LuPd2Sn
Band gap: 0 eV

La3SnGa5O14
Band gap: 4.6 eV